Table 4. Band gap of some solids
Material	E_g (eV)
PrZnAsO	1.9
PtAs2	0.5